The conduction band of elemental iodine (I) lies 1.3 eV above its valence band.

The conduction band of Cs2Sn2Br3I3 lies around 1.56 eV above its valence band.